For Ag3Sb, the band gap is zero.

The valence and conduction bands of AgGaSiSe4 are separated by 2.63 eV.

AgIn5Se8 is a semiconductor whose band gap is around 1.1 eV.

Ag2S (monoclinic) is a semiconductor whose band gap is 1.0 eV.